| Compound | Gap (eV) |
|---|---|
| magnesia (MgO) | 7.8 |
| zirconium tungstate | 4.0 |
| strontium magnesium disilicate | 7.0 |
| mercury(II) sulfate | 4.13 |
| Fe10Ti10O35 | 2.5 |
| calcium gadolinium aluminate (CaGdAlO4) | 4.5 |